| Material | Band gap (eV) |
|---|---|
| Ba2ScTaO6 | 4.66 |
| tantalum(IV) selenide (TaSe2) | 0 |
| Ti0.2Ta0.8S2 | 0 |
| Na2Ta4O11 | 4.3 |
| TaIrGe | 1.64 |
| Tb4Ti(SeO)4 | 0.33 |
| SrTb2S4 | 2.88 |
| terbium dioxide (TbO2) | 2.0 |
| technetium | 0 |
| Be22Tc | 0 |